PbSe (Fm-3m): Highest Ge content dissolved on the Pb site of rocksalt PbSe in samples made at 630 °C and quenched to room temperature, in % of cation sites | measured | value 40 % of cation sites